BaSr₂Sc₂Cu₂S₂O₅ possesses a band gap of around 3.21 eV.

How wide is the band gap in Sr₄Ta₂O₉? It's about 4.81 eV.

Sr₃SbN is a semiconductor whose band gap is approximately 1.15 eV.

Another example is Sr₂InO₃CuSe, with a band gap of 1.88 eV.

SrPd₂As₂ is a metallic conductor, and has no band gap.

Sr₅Ta₄O₁₅ is a wide-gap material. Its band gap is 4.75 eV.

Strontium pyroantimonate has a band gap of around 4.0 eV.

The conduction band of Sr₂SnS₅ lies around 2.38 eV above its valence band.

$E_g$(SrMnGe₂O₆) = 3.39 eV.

Strontium gallate (SrGa₂O₄) is a wide-gap material. Its band gap is 4.7 eV.